The band gap is 1.8 eV for Y0.667Cu3Ti4O12, 3.21 eV for Ti0.995V0.005O2, 3.5 eV for calcium titanium oxide and 3.33 eV for BaLa2Ti3O10.